Task: give the experimental result for C8H8Br2CoN4 (I4122, 293 K).
Answer: unit cell a = 7.576 Å, c = 19.889 Å, 12.41 Å³ per atom

Q: What unit cell has been measured for PrCo2P2 (I4/mmm, powder, 300 K)?
A: c = 9.766 Å.

Task: give the experimental result for C7H9FN2O2 (P-1, 296 K).
Answer: unit cell 9.72 Å³ per atom

Q: What unit cell has been measured for H3C2SN3 (P21/c, 120 K)?
A: 11.33 Å³ per atom.

Q: What unit cell has been measured for BaGa2B2O7 (Cmcm)?
A: a = 11.743 Å, b = 8.708 Å, c = 5.804 Å, 12.36 Å³ per atom.

Task: give the experimental result for BaCeC2O6F (P-3c1).
Answer: unit cell a = 7.242 Å, c = 18.192 Å, 12.52 Å³ per atom

Task: give the experimental result for CuInSe2 (I-42d, film).
Answer: unit cell a = 5.771 Å

Task: give the experimental result for C2HO4N3 (P21/c, 153 K).
Answer: unit cell 11.83 Å³ per atom

Q: What unit cell has been measured for SrFe2S2O (Pmmn, powder, 10 K)?
A: c = 6.307 Å.

Task: give the experimental result for CrP4 (C2/c).
Answer: unit cell a = 5.191 Å, b = 10.76 Å, c = 5.771 Å

Task: give the experimental result for Na3Zr2Si2PO12 (C2/c, powder, monoclinic NASICON, C2/c setting, 298 K).
Answer: unit cell a = 15.734 Å, b = 9.1 Å, c = 9.199 Å

Task: give the experimental result for IrTe2 (Pa-3, powder).
Answer: unit cell a = 6.432 Å

Q: What unit cell has been measured for EuAl4Ir2 (P4/ncc, 295 K)?
A: c = 7.733 Å.

Q: What unit cell has been measured for K3NaTh2O6 (C2/c)?
A: 17.76 Å³ per atom.

Q: What unit cell has been measured for Gd3CoGe2 (Pnma, polycrystal)?
A: a = 11.585 Å, b = 4.191 Å, c = 11.209 Å.

Q: What unit cell has been measured for Zn2AgAu (Fm-3m)?
A: a = 6.296 Å, 15.60 Å³ per atom.

Task: give the experimental result for Li (Im-3m, 298 K).
Answer: unit cell a = 3.51 Å

Task: give the experimental result for CaGe2 (R-3m, 6-layer polytype, film).
Answer: unit cell a = 4.01 Å, c = 30.6 Å

Q: What unit cell has been measured for Zn0.40Cd0.60Te (F-43m, film)?
A: a = 6.359 Å.

Q: What unit cell has been measured for Sr3Sn5 (Cmcm)?
A: a = 10.61 Å, b = 8.557 Å, c = 10.892 Å.

Q: What unit cell has been measured for SrCaSi (Pnma)?
A: a = 8.108 Å, b = 4.944 Å, c = 9.17 Å.

Q: What unit cell has been measured for PrTeAs (Pnma, 153 K)?
A: a = 7.728 Å, b = 4.12 Å, c = 10.137 Å, 26.90 Å³ per atom.

Q: What unit cell has been measured for SiC (P3m1)?
A: a = 3.08 Å, c = 35.277 Å, 10.35 Å³ per atom.

Task: give the experimental result for GdH2NO5 (P21, 296 K).
Answer: unit cell 10.11 Å³ per atom

Task: give the experimental result for La2Mo3O12 (C2/c).
Answer: unit cell 15.21 Å³ per atom

Task: give the experimental result for KH7(CO)3 (C2/m, 173 K).
Answer: unit cell a = 7.551 Å, b = 7.263 Å, c = 9.068 Å

Q: What unit cell has been measured for Sr2FeSbO6 (P21/c)?
A: b = 5.597 Å.

Task: give the experimental result for NaInTe2 (I4/mcm).
Answer: unit cell a = 8.33 Å, c = 7.27 Å

Task: give the experimental result for CeB2Ir2 (Fddd).
Answer: unit cell a = 6.019 Å, b = 9.379 Å, c = 10.645 Å, 15.02 Å³ per atom

Q: What unit cell has been measured for CeOs4As12 (Im-3, 295 K)?
A: a = 8.519 Å.

Q: What unit cell has been measured for Sm2FeAl4Ge2 (I4/mmm, polycrystal)?
A: c = 19.791 Å.

Task: give the experimental result for C2H5O2N11 (P21/c, 173 K).
Answer: unit cell 9.98 Å³ per atom